Table 4. Band-gap energy of some solids
Material	Eg (eV)
Zr3Au	0
Cs2Au2Br6	1.6
AuMn	0
RbAuCl4	2.37
EuAuIn	0
NbB	0
B2Ir3Th	0
Ru7B3	0
BMo2	0
Sr2Co(BO3)2	3.5